What is the gap of K2La2Ti3O10? It is 3.6 eV.

LaIn4Au2 is a metal (Eg = 0 eV).